Take the energy gap of LuFe₂O₄ to be about 0.5 eV.

The energy gap of LuMo₆S₈ is 0 eV, as it is metallic.

LuSi is a metal (Eg = 0 eV).

For LuC₂, the energy gap is zero.